Some typical values of the bandgap are 0 eV for LaNiSn and 0 eV for NiAg2O2.